PbBr2 exhibits a band gap of approximately 4.23 eV. Ba2PbO4 exhibits a band gap of 1.7 eV. PbBi2O6 has a wider band gap (1.92 eV) than Ca2Pb (0.46 eV).